AlNiU has a band gap of 0 eV. It is a metal.

Co₂CrAl is a metal, with no band gap.

The accepted value for the band gap of Al0.66In1.34Se3 is around 2.2 eV.

For CdAl₂S₄, E_g = 4.2 eV.

Ti₂AlN is a metal (E_g = 0 eV).

Consider Al0.28In1.72Se3, which has a band gap of 2.0 eV.